E_g(NdCuO2) = 3.14 eV.

The band gap of Ba(CuSe)2 (1.63 eV) is narrower than that of CsCuS6 (2.2 eV).

Another example is CuN3, with a band gap of 4.17 eV.